Measured properties

## Hg2Os2O7 (Fd-3m, where poorer crystals gave 20, below 7 K, from the heat capacity)
Measured results
Sommerfeld coefficient: 13.3 mJ/(mol K²)

## InPdU (P-62m)
Measured results
Sommerfeld coefficient: 280 mJ/(mol K²)

## LaNiSi (I41md, from the normal-state heat capacity, on a polycrystal)
Measured results
Sommerfeld coefficient: 8.89 mJ/(mol K²)

## SrIr2 (Fd-3m, by heat capacity, on a polycrystal)
Measured results
Sommerfeld coefficient: 15.5 mJ/(mol K²)

## NbB2 (P6/mmm, roughly, below 10 K, by relaxation calorimetry, on a polycrystal)
Measured results
Sommerfeld coefficient: 2.22 mJ/(mol K²)

## MgB2 (P6/mmm, extrapolated to the upper critical field of 16 T, from the specific heat, on a powder)
Measured results
Sommerfeld coefficient: 2.6 mJ/(mol K²)

## Ni (Fm-3m, from the low-temperature heat capacity)
Measured results
Sommerfeld coefficient: 7.04 mJ/(mol K²)

## YAl2 (Fd-3m, from the low-temperature heat capacity, on a polycrystal)
Measured results
Sommerfeld coefficient: 5.47 mJ/(mol K²)

## MnAs (P63/mmc, below 8 K, from the heat capacity, on a polycrystal)
Measured results
Sommerfeld coefficient: 7.97 mJ/(mol K²)

## Zn (P63/mmc, from the heat capacity)
Measured results
Sommerfeld coefficient: 0.64 mJ/(mol K²)

## NbAs (I41md, give or take 0.01, below 7 K, by thermal relaxation calorimetry, on three single crystals together)
Measured results
Sommerfeld coefficient: 0.09 mJ/(mol K²)

## Zr5Sb3 (P63/mcm, down to 0.4 K, from the heat capacity, on a polycrystal)
Measured results
Sommerfeld coefficient: 24.1 mJ/(mol K²)

## SrMoO3 (Imma, roughly, from the heat capacity, on single crystals)
Measured results
Sommerfeld coefficient: 7.9 mJ/(mol K²)

## ScAlAu2 (Fm-3m, roughly, below about 0.9 K, from the heat capacity, on a polycrystal)
Measured results
Sommerfeld coefficient: 10 mJ/(mol K²)

## CaRuO3 (Pnma, from the specific heat)
Measured results
Sommerfeld coefficient: 73 mJ/(mol K²)

## UGa3 (Pm-3m)
Measured results
Sommerfeld coefficient: 52 mJ/(mol K²)

## LaNi9Si4 (I4/mcm, at low temperatures, from the specific heat)
Measured results
Sommerfeld coefficient: 33 mJ/(mol K²)

## CuRh2Se4 (Fd-3m, at up to 6 K, from the heat capacity, on a polycrystal)
Measured results
Sommerfeld coefficient: 21.08 mJ/(mol K²)

## Cu2Lu (Imma, from 1.5 to 300 K, from the heat capacity, on a polycrystal)
Measured results
Sommerfeld coefficient: 5.7 mJ/(mol K²)

## CoIn8Y2 (P4/mmm, on a polycrystal)
Measured results
Sommerfeld coefficient: 12 mJ/(mol K²)

## PrRh2Si2 (I4/mmm, roughly, in the antiferromagnetic state, by relaxation calorimetry, on a single crystal)
Measured results
Sommerfeld coefficient: 18 mJ/(mol K²)

## SrPtAs (P63/mmc)
Measured results
Sommerfeld coefficient: 7.31 mJ/(mol K²)

## Ni3S2 (R32, at low temperatures, by heat-pulse calorimetry)
Measured results
Sommerfeld coefficient: 8.1 mJ/(mol K²)

## NbP (I41md, below 10 K, from the heat capacity, on a single crystal)
Measured results
Sommerfeld coefficient: 0.15 mJ/(mol K²)